Measured properties

## CH4N2S (P21/c, powder): Fall in the monoclinic (P21/c) to orthorhombic (Pbcm) transition temperature of ammonium thiocyanate per MPa of hydrostatic pressure, on heating, between 0.1 and 100 MPa (approximate magnitude; a positive number means that pressure lowers the transition temperature)
Measured results
value: 0.3 K/MPa